Nb₃Te has a bandgap of 0 eV. It is a metal. Zn₃V₂TeO₁₀ is a semiconductor with a bandgap of 2.96 eV. The accepted value for the bandgap of AgTe is around 0.73 eV. Cd0.2995Hg0.7005Te's bandgap is 0.23 eV. Hg₂TeBr₃ is known to have a bandgap of around 2.03 eV. Take the bandgap of RuSb₂Te to be around 1.2 eV. Zn₃Ga₂Te₆ is a semiconductor. Its bandgap is 1.53 eV. The bandgap of Bi2Te1.584S1.416 is 0.2 eV. The valence and conduction bands of Te₂Br are separated by approximately 0.6 eV. The bandgap of In₄Te₃ is 0.48 eV.